Table 3. Band gap of some solids
Material	$E_g$ (eV)
zinc diarsenide	0.92
arsenic triiodide (AsI₃)	2.08
zinc silicon arsenide (ZnSiAs₂)	1.7
Hg₃AsSe₄I	2.13